The valence and conduction bands of C8H22N2OBi2I8 are separated by about 1.91 eV.

For Zr2.86N3.52O0.48, E_g = 1.75 eV.

It takes 4.4 eV to lift an electron across the energy gap of LaGaO3.

For C18H10Cl2O2S2, the energy gap is about 2.08 eV.